Consider BaCu₃GaS₄, which has a band gap of 2.2 eV.

Take the band gap of HfS1.6Se0.4 to be around 1.73 eV.